LaZn₃P₃'s band gap is 0.4 eV.

It takes approximately 1.78 eV to lift an electron across the band gap of Cu1.95Zn1.00Ge0.37Si0.64Se4.

E_g(Sr2Ni0.2Zn0.8TeO6) = 4.05 eV.

ZnSnAs₂ (E_g = 0.7 eV) is a semiconductor.

It takes approximately 2.87 eV to lift an electron across the band gap of Li₂ZnSnS₄.

Zn0.51Ga0.49N0.49O0.51 is characterized by a band gap of 2.65 eV.

How wide is the band gap in Cu₂ZnSnSe₄? It's 1.0 eV.

How wide is the band gap in LaZnPO? It's 1.5 eV.

The conduction band of ZnSnP₁₄ lies around 1.6 eV above its valence band.

It takes 1.9 eV to lift an electron across the band gap of CaZn₂N₂.